Experimental results

[measured] SrHfO3 (Pm-3m, powder, 295 K): Volume of the HfO6 octahedron (one sixth of the cubic cell) at room temperature in cubic Sr0.2Ba0.8HfO3, i.e. with 80% of the Sr of SrHfO3 replaced by Ba; an absolute volume, not a change: value = 11.959 A^3
[measured] Ti (P63/mmc, polycrystal, 300 K): Volume of the three-atom cell of Ti after the change from hcp to the omega phase (P6/mmm), at 300 K and ambient pressure (the two-atom hcp cell of the same stock is 35.348 A^3, so omega is 1.4% smaller per atom): value = 52.3 A^3